What is the band gap of strontium boride? It is 1.0 eV. The valence and conduction bands of AlSnBO4 are separated by 3.73 eV. Consider RbZn2BBr2O3, which has a band gap of about 5.79 eV. E_g(triboron silicide (SiB3)) = 2.0 eV. Re3B is a metal, with no band gap. Consider YMoB4, which has a band gap of about 0.28 eV. Lutetium dodecaboride (LuB12) has a band gap of 0 eV. It is a metal. Ytterbium hexaboride (YbB6) has a band gap of approximately 0.3 eV. Cesium triborate's band gap is 7.42 eV. The band gap of BeAu is 0 eV, as it is metallic.